| Compound | Band-gap energy (eV) |
|---|---|
| Eu2SiO4 | 2.5 |
| EuFe2As2 | 0 |
| EuCuAs | 0 |
| KEuGeS4 | 1.71 |
| CsEuAsS3 | 2.0 |
| Eu(ZnAs)2 | 1.12 |